According to lab measurements, WSe2 (P63/mmc, monolayer, monolayer 1H, photoluminescence, 4 K) has an optical gap of 1.73 eV.
According to lab measurements, C4H8N2O3 (P21, powder, optical absorption onset, 300 K) has an optical gap of 4.95 eV.
According to lab measurements, WSe2 (P63/mmc, few layer, 2 layers, 2H, photoluminescence, 300 K) has an optical gap of 1.54 eV.
According to lab measurements, PtSe2 (P-3m1, few layer, 2 layers, 1T, spectroscopic ellipsometry, 300 K) has an optical gap of 0.75 eV.